CuAl0.75Ga0.25O2
Gap: 3.17 eV

FeZnMo3O8
Gap: 1.2 eV

LaHfO2N
Gap: 3.35 eV

V2O3
Gap: 0.6 eV

SmHfO2N
Gap: 2.85 eV

NdCrO3
Gap: 3.1 eV